BaHf0.365Zr0.635S3
Band gap: 1.89 eV

Hf3SeS5
Band gap: 1.73 eV

HfGe
Band gap: 0 eV

KHfCuS3
Band gap: 1.7 eV

HfS2
Band gap: 1.96 eV

Hf0.75Nb0.25
Band gap: 0 eV

HfS1.66Se0.34
Band gap: 1.73 eV

HfO2
Band gap: 5.8 eV

HfSe2
Band gap: 1.13 eV

BaHf0.331Zr0.669S3
Band gap: 1.88 eV